Experimental results

NaFeO2 (R-3m, in two-up, two-down stripes within the iron layers, at 3.5 K, by neutron diffraction, on a powder) by measurement -> magnetic order antiferromagnetic
As2CuU (P4/nmm, by magnetic measurements, on a single crystal, at low temperature) by measurement -> magnetic order ferromagnetic